BiPt is a metal (E_g = 0 eV).

The band gap of LaPt2Si2 is 0 eV, as it is metallic.

For CePtSi2, the band gap is zero.

UPtGa5 is a metal, with no band gap.

PtTl2 is a metallic conductor, and has no band gap.

Pt5Th is a metal, with no band gap.